The forbidden gap in Cs2ZnGe3Se8 amounts to 2.31 eV.

It takes about 0.31 eV to lift an electron across the forbidden gap of PbTe0.6Se0.35S0.05.

Sr2SnSe3F2 has a 2.24 eV forbidden gap.

The accepted value for the forbidden gap of Eu4O4Se3 is 1.26 eV.